The valence and conduction bands of Cu0.68Ga0.64Ge0.35S2 are separated by about 2.3 eV. Cu₃TaS₄ has a band gap of 2.75 eV. Ca₂Cu₆P₅ is a metal (Eg = 0 eV). The accepted value for the band gap of Cu3NbS3.4Se0.6 is 2.44 eV.